Laboratory data

LaCd3P3 (P63/mmc, powder, hexagonal ScAl3C3-type, 300 K) | experimental | unit cell a = 4.293 Å, c = 21.076 Å
Zn2AsHO5 (P-1) | experimental | unit cell 11.64 Å³ per atom
Li3GaAs2 (Cmce) | experimental | unit cell a = 11.963 Å, b = 12.163 Å, c = 5.998 Å
Tm2SiO5 (P21/c) | experimental | unit cell a = 9.002 Å, b = 6.787 Å, c = 6.627 Å
C5H13O7N (P21, 120 K) | experimental | unit cell 8.33 Å³ per atom
VS (P63/mmc) | experimental | unit cell a = 3.34 Å, c = 5.785 Å, 13.97 Å³ per atom
KInTe2 (I4/mcm) | experimental | unit cell a = 8.52 Å, c = 7.39 Å, 33.53 Å³ per atom
Mg0.541Fe0.496Al1.963O4 (Fd-3m, 296 K) | experimental | unit cell a = 8.122 Å
C8H19AlCl2N2 (P21, 100 K) | experimental | unit cell a = 7.146 Å, b = 9.191 Å, c = 10.048 Å
Na3YC3O12 (Pna21) | experimental | unit cell a = 17.349 Å, b = 10.042 Å, c = 5.948 Å, 13.63 Å³ per atom
ZrCoBi (F-43m, polycrystal) | experimental | unit cell a = 6.174 Å
Sn0.975Al0.025O2 (P42/mnm, nanostructure) | experimental | unit cell a = 4.735 Å, c = 3.184 Å